Measured properties

N2O5 (P63/mmc) by measurement -> unit cell a = 5.41 Å, c = 6.57 Å, 11.89 Å³ per atom
RuAs (Pnma, orthorhombic Pnma, metallic phase, Pnma setting, 293 K) by measurement -> unit cell a = 5.724 Å, b = 3.328 Å, c = 6.323 Å
LaBS3 (Pna21, 300 K) by measurement -> unit cell a = 7.677 Å, b = 6.045 Å, c = 8.994 Å
SrO (Fm-3m) by measurement -> unit cell a = 5.14 Å, 16.97 Å³ per atom
Ti4O7 (P-1) by measurement -> unit cell 10.60 Å³ per atom
C2H5O2N (P32, 173 K) by measurement -> unit cell a = 7.017 Å, c = 5.485 Å, 7.80 Å³ per atom
Tl(TeMo)3 (P63/m) by measurement -> unit cell a = 9.428 Å, c = 4.583 Å
SiO2 (P42/mnm, polycrystal) by measurement -> unit cell a = 4.176 Å, c = 2.664 Å
C7H5FO3 (P21/c, 120 K) by measurement -> unit cell b = 5.212 Å
H5C2SN (P21/c, 100 K) by measurement -> unit cell 10.51 Å³ per atom
H8WS4N2 (Pnma, 150 K) by measurement -> unit cell a = 9.605 Å, b = 6.986 Å, c = 12.256 Å, 13.71 Å³ per atom
Cs2Ti0.56Sn0.44Br6 (Fm-3m) by measurement -> unit cell a = 10.8 Å